CdSnSBr₂
Band gap: 2.72 eV

ZnCd₂Se₃
Band gap: 1.99 eV